Cu2SnS3 (F-43m) | lab-measured | unit cell a = 5.43 Å
CdH12C6S4N2O2 (P-1, 293 K) | lab-measured | unit cell 12.65 Å³ per atom